composition, source, value [× 10⁻⁴ per GPa]
"SiC (F-43m): relative change of the refractive index per GPa of pressure, (1/n) dn/dP (negative: the index falls), from a fit up to 9 GPa", lab-measured, -8.3